Values from experiment

NaCoO2 (R-3m, down to 1.3 K, by muon spin rotation and NMR, on a powder) | experimental | magnetic order none
Co2FeSi (Fm-3m, at 5 K, by SQUID magnetometry, on a polycrystal) | experimental | magnetic order ferromagnetic
MnNb2O6 (Pbcn, with moments that alternate along zigzag chains, at low temperature) | experimental | magnetic order antiferromagnetic
PrAu2Si2 (I4/mmm, down to 0.4 K, by susceptibility and heat capacity, on a polycrystal) | experimental | magnetic order none